Fe3Th7
Bandgap: 0 eV

PrFeO3
Bandgap: 1.99 eV

Cs2NaFeCl6
Bandgap: 2.07 eV

BaZr0.96Fe0.04O3
Bandgap: 3.4 eV

BaFe2Se3
Bandgap: 0.25 eV

Zr2Fe
Bandgap: 0 eV